It takes about 2.33 eV to lift an electron across the bandgap of Pb3.0SBr2.6I1.5.

The valence and conduction bands of iridium triiodide (IrI₃) are separated by about 1.49 eV.